| Compound | Band gap (eV) |
|---|---|
| Sr2V2Se3O13 | 2.96 |
| Ba0.5Sr0.5Nb2O6 | 3.4 |